For TmVO4, E_g = 3.7 eV. With a band gap of around 3.52 eV, Sr3GeOSe4 is a wide-gap material. Na2HC3N3O3 is an insulator whose band gap is about 5.06 eV. Pb3Nb2O8 (E_g = 2.72 eV) is a semiconductor. The conduction band of Li2La2Ti3O10 lies 3.64 eV above its valence band. The band gap of Ti4Ir2O is 0 eV, as it is metallic.